For Sr₂ZnCu₂(SeO)₂, $E_g$ = 2.16 eV. It takes 2.3 eV to lift an electron across the band gap of K₂Cu₂GeS₄. Na₂CuSbS₃ ($E_g$ = 1.8 eV) is a semiconductor. Ba₃Fe₂O₅Cu₂S₂ is characterized by a band gap of 1.03 eV.